KHgC₄ is a metallic conductor, and has no forbidden gap.

HgI₂ (tetragonal) is characterized by a forbidden gap of 2.13 eV.

What is the forbidden gap of Hg₄BiSe₂Cl₅? It is 2.53 eV.

What is the forbidden gap of Cd0.2945Hg0.7055Te? It is around 0.22 eV.

HgS possesses a forbidden gap of around 2.0 eV.

The accepted value for the forbidden gap of Hg₃In₂Te₆ is about 0.72 eV.